The conduction band of Th3P4 lies 0.43 eV above its valence band.

What is the energy gap of B2LuOs? It has none, as it is a metal.

For BaOs4Sb12, the energy gap is zero.

Os2Y has an energy gap of 0 eV. It is a metal.

Y3Os4Ge13 has no energy gap: it is a metal.

Another example is Os2Si3, with an energy gap of 2.3 eV.

BaO3Os is a metallic conductor, and has no energy gap.

LuOs3B2 is a metal (Eg = 0 eV).

OsTa is a metallic conductor, and has no energy gap.

Os is a metallic conductor, and has no energy gap.